| Material | Band gap (eV) |
|---|---|
| Ge0.825Sn0.175 | 0.38 |
| KSnAs | 0.65 |